Strontium titanium oxide is a wide-gap material with a band gap of approximately 3.2 eV. TiGa3 is a metal, with no band gap. The band gap in La4Ti3O12 amounts to 3.9 eV. Ferrous orthotitanate has a 2.12 eV band gap.